KPb₂C₂O₆F exhibits a gap of about 3.9 eV.

The gap is 2.29 eV in Pb2.8SBr1.8I1.9, against 2.09 eV in Ag₇PbP₃S₁₂.

PbMo₆Se₈ is a metal ($E_g$ = 0 eV).